Measured properties

GaSb (F-43m, infrared transmission) | measured | band gap 0.73 eV
PbI2 (P-3m1, earlier measurements by other methods) | measured | band gap 2.5 eV
InSe (R3m, Photoluminescence, 300 K) | measured | band gap 1.26 eV
ZnIn2S4 (P63mc, few layer, 20 layers, hexagonal layered, optical absorption) | measured | band gap 2.88 eV